| Compound | Eg (eV) |
|---|---|
| CsBr | 7.3 |
| Cs3Bi2Br6.75Cl2.25 | 2.67 |